The conduction band of SnS0.4Se1.6 lies 1.41 eV above its valence band. ThAsSe is metallic, so its band gap is 0 eV. The accepted value for the band gap of Rb2CdP2Se6 is 2.58 eV. For SnS1.4Se0.6, the band gap is 1.65 eV.